Band-gap energy
- AgAlO₂: 2.95 eV
- Sr₃Al₂O₆: 6.3 eV
- CuAlTe₂: 2.06 eV
- Be₃Al₂Si₆O₁₈: 8.9 eV
- LuNiAl: 0 eV
- TaNi₂Al: 0 eV